Experimental results

Q: What unit cell has been measured for C6H9O2N3 (P212121, 105 K)?
A: a = 5.15 Å, b = 7.22 Å, c = 18.84 Å, 8.8 Å³ per atom.

Task: give the experimental result for BaCO3 (Pnma).
Answer: unit cell a = 6.43 Å, b = 5.31 Å, c = 8.9 Å, 15.2 Å³ per atom

Q: What unit cell has been measured for MnO2 (P42/mnm)?
A: a = 4.4 Å, c = 2.87 Å.

Task: give the experimental result for Zn0.9725Cd0.0275S (F-43m, 298 K).
Answer: unit cell a = 5.42 Å

Q: What unit cell has been measured for Mg(GaO2)2 (Fd-3m)?
A: a = 8.29 Å.

Q: What unit cell has been measured for C5H6O2N2 (Ibam, 100 K)?
A: a = 13.19 Å, b = 13.21 Å, c = 6.21 Å, 9.0 Å³ per atom.

Task: give the experimental result for Ag2H13C5I3N2 (P21/c, 293 K).
Answer: unit cell 13.6 Å³ per atom

Q: What unit cell has been measured for Ga2SbTe4Cl7 (P21/c, 123 K)?
A: 30.9 Å³ per atom.

Q: What unit cell has been measured for Er2Ti2O7 (Fd-3m, powder, cubic pyrochlore, 300 K)?
A: a = 10.09 Å.

Q: What unit cell has been measured for Sr3Fe2Cl2O5 (I4/mmm, powder)?
A: a = 3.95 Å, c = 23.8 Å.

Q: What unit cell has been measured for FeH8C6N4O3 (P-1, 110 K)?
A: 11.0 Å³ per atom.

Task: give the experimental result for UO2 (Fm-3m, powder).
Answer: unit cell a = 5.47 Å

Q: What unit cell has been measured for CuS (P63/mmc)?
A: a = 3.8 Å, c = 16.43 Å, 17.1 Å³ per atom.

Task: give the experimental result for La0.33Y0.67H2 (Fm-3m).
Answer: unit cell a = 5.38 Å

Q: What unit cell has been measured for Ta0.8Fe1.2P (Pnma)?
A: a = 6.09 Å, b = 3.58 Å, c = 6.95 Å.

Q: What unit cell has been measured for FeAsH4O6 (Pbca, 293 K)?
A: a = 8.94 Å, b = 10.07 Å, c = 10.34 Å, 9.7 Å³ per atom.

Q: What unit cell has been measured for RhSi (Pnma, powder)?
A: b = 3.07 Å.

Task: give the experimental result for ZnH8C3N2O6 (Pna21, 290 K).
Answer: unit cell a = 8.67 Å, b = 7.75 Å, c = 11.55 Å, 9.7 Å³ per atom

Q: What unit cell has been measured for C5H13O3P (P21/c, 100 K)?
A: a = 6.86 Å.

Task: give the experimental result for YCuGe (P63mc, polycrystal).
Answer: unit cell a = 4.22 Å, c = 7.33 Å

Task: give the experimental result for CH3O3N3 (P43212, 100 K).
Answer: unit cell a = 4.87 Å, c = 32.27 Å, 9.6 Å³ per atom

Q: What unit cell has been measured for VCdO3 (Pnma)?
A: a = 14.3 Å, b = 3.6 Å, c = 5.2 Å, 13.4 Å³ per atom.

Q: What unit cell has been measured for ZnO (P63mc, ceramic, wurtzite)?
A: a = 3.25 Å, c = 5.21 Å.

Task: give the experimental result for MoF3 (R-3c).
Answer: unit cell a = 5.21 Å, c = 14.41 Å, 14.1 Å³ per atom